The energy gap of Co₂FeGa is 0 eV, as it is metallic.

The energy gap of CFTS is approximately 1.5 eV.

Fe₃Sc₂Si₅ has an energy gap of 0 eV. It is a metal.

Iron monoarsenide is a metal (E_g = 0 eV).

CaFeOS is a semiconductor with an energy gap of 1.43 eV.

Iron diselenide is a semiconductor. Its energy gap is about 0.9 eV.